| composition | saturation moment per atom [μB], experimental |
|---|---|
| Fe2NiGa (F-43m, inverse Heusler, Hg2CuTi type) | 1.2 |
| ErMn6Sn6 (P6/mmm, powder, 4.2 K) | 0.3 |
| CoFe1.5Cr0.5O4 (Fd-3m, 5 K) | 0.42 |
| Fe3Ge (P63/mmc, hexagonal DO19, 5 K) | 1.6 |
| MnGaGe (P4/nmm, 4.2 K) | 0.55 |
| FePd (Fm-3m) | 1.7 |
| GdNi4Ga (P6/mmm, powder, hexagonal CaCu5 type, 2 K) | 1.2 |
| MnAs (P63/mmc, hexagonal NiAs-type, 4.2 K) | 1.7 |
| Fe2N0.658C0.262 (P-31m, 80 K) | 0.77 |
| La0.9Pb0.1MnO3 (R-3c) | 0.7 |
| MnSi (P213, film, B20 cubic, 2 K) | 0.21 |
| MnSi (P213, cubic B20) | 0.2 |